For Dy₄Ti(SeO)₄, the gap is 0.31 eV.

Li₅AlSe₄'s gap is 3.65 eV.

The valence and conduction bands of KAg₃Se₂ are separated by approximately 1.0 eV.

For BaZnGeSe₄, $E_g$ = 2.46 eV.